Laboratory data

According to lab measurements, SnO2 (P42/mnm, 300 K) has an elastic constant C44 of 103.1 GPa.

In the laboratory, CsP(HO2)2 (P21/m) shows an elastic constant C44 of 8.1 GPa.

In the laboratory, Sc (P63/mmc, 295 K) shows an elastic constant C44 of 27.7 GPa.

According to lab measurements, Fe2CoO4 (Fd-3m) has an elastic constant C44 of 85.3 GPa.

In the laboratory, CdSe (P63mc) shows an elastic constant C44 of 13 GPa.

In the laboratory, ZnCu (Pm-3m, 0 K) shows an elastic constant C44 of 82.3 GPa.

According to lab measurements, Mg0.22Fe0.78O (Fm-3m) has an elastic constant C44 of 63.42 GPa.

According to lab measurements, KCl (Fm-3m, 300 K) has an elastic constant C44 of 6.29 GPa.

In the laboratory, SnO2 (P42/mnm) shows an elastic constant C44 of 103 GPa.

In the laboratory, YCu (Pm-3m) shows an elastic constant C44 of 31.9 GPa.

In the laboratory, CH4N2S (Pnma, 293 K) shows an elastic constant C44 of 2.22 GPa.

In the laboratory, KMgF3 (Pm-3m) shows an elastic constant C44 of 49.83 GPa.

According to lab measurements, Fe0.412Ni0.588 (Fm-3m) has an elastic constant C44 of 112 GPa.

According to lab measurements, HgSe (F-43m, at 300 K, by pulse-echo sound-velocity measurements) has an elastic constant C44 of 22 GPa.

In the laboratory, AlPO4 (P3221) shows an elastic constant C44 of 43.2 GPa.

According to lab measurements, Ti0.98Ni1.02 (Pm-3m, 295 K) has an elastic constant C44 of 31.24 GPa.